Silver indium diselenide is a semiconductor with a bandgap of around 1.23 eV.

Zn3GaInS6 is a wide-gap material with a bandgap of approximately 3.26 eV.

In0.7Ga0.3As is a semiconductor with a bandgap of 0.58 eV.

How wide is the bandgap in Ba3Sc0.5In1.5O5Cu2S2? It's approximately 2.09 eV.

Going from CuGa0.75In0.25Se2 to CsIn0.33W1.67O6, the bandgap rises from 1.46 eV to 3.5 eV.

Consider InAs0.66P0.34, which has a bandgap of approximately 0.7 eV.

The bandgap in CuInGeSe4 amounts to around 1.26 eV.

E_g(BaIn2O4) = 2.8 eV.

The bandgap of AgBr0.75I0.25 is around 2.45 eV.